Pu3S4 has a wider bandgap (0.5 eV) than BaFe2S3 (0.16 eV).

The bandgap of K3Ta2AsS11 (2.21 eV) is narrower than that of LaFS0.11Se0.89 (2.23 eV).

For HgCr2S4, the bandgap is about 1.4 eV.

PrSF is a semiconductor. Its bandgap is 2.6 eV.